Reported measurements

composition & method & migration barrier [eV] \\
\hline
Na3PSe4 (I-43m, of conduction, which may include making the defects, for Na) & experiment & 0.21 \\
Li2PNO2 (Cmc21, of conduction, which may include making the defects, by impedance spectroscopy, on a pressed pellet, for Li) & experiment & 0.6 \\
Li3BN2 (P42/mnm, of conduction, which may include making the defects, from the ionic conductivity, for Li) & experiment & 0.808 \\
Al (Fm-3m, for self-diffusion, including the formation of vacancies, from 360 to 480 K, for Al) & experiment & 1.31 \\
LiGa (Fd-3m, around 175 K, from ⁷Li NMR spin–lattice relaxation, for Li) & experiment & 0.11 \\